For indium monoarsenide (InAs), $E_g$ = 0.36 eV.

For Nb3As, the gap is zero.

CaCsFe4As4 is a metallic conductor, and has no gap.

It takes 1.43 eV to lift an electron across the gap of Ba2AsSbSe5.